CeCrGe3
Bandgap: 0 eV

Ge3Rh5
Bandgap: 0 eV